Al2NpPd5
Energy gap: 0 eV

AlAu4
Energy gap: 0 eV

Pd2HfAl
Energy gap: 0 eV

AlRu
Energy gap: 0 eV

TaAl3
Energy gap: 0 eV

AlLa
Energy gap: 0 eV